Consider Ga0.878In0.122As0.113Sb0.887, which has a band gap of around 0.58 eV.

V3Sb2 has no band gap: it is a metal.